The gap is 0 eV for MoRe, 0 eV for ErMo6Se8, 2.95 eV for Na2Te3Mo3O16 and 0 eV for Mo3Ge.